| Crystal | E_g (eV) |
|---|---|
| Ti3Co | 0 |
| TiSnO3 | 1.82 |